| Material | E_g (eV) |
|---|---|
| strontium magnesium disilicate (Sr2MgSi2O7) | 7.0 |
| LaSO | 2.56 |
| LiNb0.3Ta0.7O3 | 4.09 |
| lanthanum titanium trioxide | 0.2 |
| cobalt titanate (CoTiO3) | 2.25 |
| lanthanum copper oxytelluride | 2.31 |
| magnesium metagermanate | 5.68 |
| Si2Al4O4N4 | 5.0 |
| Ba3(VO4)2 | 3.8 |
| BaBiClO2 | 3.71 |